## CaAgAs (P-62m, powder): Coefficient A of the T^3 lattice heat capacity (C/T = A T^2 + gamma, fitted from 2 to 4 K) with all As replaced by P (x = 1, CaAgP): 0.224(2), against 0.39(11) in CaAgAs. A smaller A means stiffer acoustic phonons
Lab-measured results
value: 0.224 mJ K^-4 mol^-1